Laboratory data

In the laboratory, As2O5 (P212121, 298.15 K) shows a heat capacity of 116.5 J/(mol K).
In the laboratory, Fe1.11Te (P4/nmm, 298.15 K) shows a heat capacity of 55.03 J/(mol K).
In the laboratory, PbTe (Fm-3m, 298.15 K) shows a heat capacity of 50.5 J/(mol K).
In the laboratory, LiF (Fm-3m, 298.15 K) shows a heat capacity of 41.6 J/(mol K).
According to lab measurements, Sb (R-3m, 298.15 K) has a heat capacity of 25.2 J/(mol K).
According to lab measurements, ZnFe2O4 (Fd-3m, powder, 298.15 K) has a heat capacity of 138 J/(mol K).
According to lab measurements, TiC (Fm-3m, 300 K) has a heat capacity of 33.9 J/(mol K).
In the laboratory, BaCo2As2 (I4/mmm, tetragonal ThCr2Si2-type, 300 K) shows a heat capacity of 130 J/(mol K).
In the laboratory, Pd4S (P-421c, 298.15 K) shows a heat capacity of 120 J/(mol K).
According to lab measurements, NiSi (Pnma, 298.15 K) has a heat capacity of 45.54 J/(mol K).
According to lab measurements, SrMoO4 (I41/a, 300 K) has a heat capacity of 116.2 J/(mol K).
In the laboratory, BaMn2As2 (I4/mmm, tetragonal ThCr2Si2-type, 300 K) shows a heat capacity of 130 J/(mol K).
In the laboratory, MgF2 (P42/mnm, 298.15 K) shows a heat capacity of 61.59 J/(mol K).
According to lab measurements, LiCl (Fm-3m, 300 K) has a heat capacity of 48.1 J/(mol K).
According to lab measurements, Al2SiO4F2 (Pnma, 298.15 K) has a heat capacity of 143.6 J/(mol K).
According to lab measurements, Nd2O3 (P-3m1, 298.15 K) has a heat capacity of 111.3 J/(mol K).
According to lab measurements, Ga2Ru (Fddd, polycrystal, 300 K) has a heat capacity of 72.15 J/(mol K).
According to lab measurements, KO2 (I4/mmm, 298.15 K) has a heat capacity of 77.52 J/(mol K).
In the laboratory, BN (F-43m, at 300 K) shows a heat capacity of 16 J/(mol K).
In the laboratory, KI (Fm-3m, 300 K) shows a heat capacity of 52.8 J/(mol K).
According to lab measurements, KNO3 (Pnma, 298.15 K) has a heat capacity of 96.4 J/(mol K).
In the laboratory, AlH3 (R-3c, 298.15 K) shows a heat capacity of 41.16 J/(mol K).
According to lab measurements, DyBr3 (R-3, 298.15 K) has a heat capacity of 102.2 J/(mol K).
In the laboratory, La (P63/mmc, polycrystal, 298.15 K) shows a heat capacity of 26.15 J/(mol K).